FeNiSb6
Band gap: 0.16 eV

Sb2PbO6
Band gap: 3.54 eV

Gd4GaSbS9
Band gap: 2.41 eV

Pb10Ag3Sb11S28
Band gap: 1.39 eV

ZrIrSb
Band gap: 1.9 eV

RbHgSbSe3
Band gap: 1.75 eV